La₃Rh₄Pb₁₃ is a metallic conductor, and has no bandgap. La has no bandgap: it is a metal. The bandgap of LaSeF (P4/nmm) is around 2.2 eV. Eg(LaGaO₃) = 4.4 eV. LaMo₆S₈ is metallic, so its bandgap is 0 eV. LaNi₅ is metallic, so its bandgap is 0 eV.